For Bi1.5Sb0.5YO4Cl, Eg = 2.1 eV. TmV2BiO8 exhibits a band gap of 2.61 eV.